Al2Dy3 (P42/mnm, by magnetisation measurements, on a levitation-melted sample) by measurement -> Curie temperature 76 K
GaHo (Cmcm, give or take 3) by measurement -> Curie temperature 66 K
ErB4Rh4 (P42/nmc, roughly) by measurement -> Curie temperature 0.9 K
GdSiRu (P4/nmm, of the Gd moments, by magnetic measurements, for Gd) by measurement -> Curie temperature 85 K
NdMnSi2 (Cmcm, of the Mn moments, by magnetic measurements, on a polycrystal, for Mn) by measurement -> Curie temperature 441 K
Gd2In (P63/mmc, with a metamagnetic phase below 99.5 K, by magnetisation and resistivity, on a polycrystal) by measurement -> Curie temperature 187 K
PrNi (Cmcm, of the Pr moments, by AC susceptibility, on a single crystal, for Pr) by measurement -> Curie temperature 20 K
GdFe4P12 (Im-3, give or take 5, of the Gd moments, for Gd) by measurement -> Curie temperature 22 K
Co2TiAl (Fm-3m, from magnetisation against temperature, on an annealed ingot) by measurement -> Curie temperature 133 K
Cd20Ni2Sm (Fd-3m, of the Sm moments, for Sm) by measurement -> Curie temperature 7.5 K
SmNiC2 (Amm2, of the Sm moments, from the electrical resistivity, on a polycrystal, for Sm) by measurement -> Curie temperature 17 K
YTiO3 (Pnma, by capacitive dilatometry, on a single crystal) by measurement -> Curie temperature 27 K
BGdNi4 (P6/mmm, of the Gd moments, from the specific heat, for Gd) by measurement -> Curie temperature 35 K
FeV2O4 (I41/amd, roughly, by neutron scattering, on a single crystal) by measurement -> Curie temperature 110 K
HoCoGe (Pnma, of the Ho moments, by magnetisation measurements, on a polycrystal, for Ho) by measurement -> Curie temperature 7.6 K
UCoGa (P-62m, of the U moments, from magnetisation and resistivity, on a single crystal, for U) by measurement -> Curie temperature 48 K
GdPt (Pnma) by measurement -> Curie temperature 66 K